The conduction band of Ca₂Sb₂O₂S₃ lies around 2.36 eV above its valence band.

Bi₂OS₂ exhibits a band gap of 0.99 eV.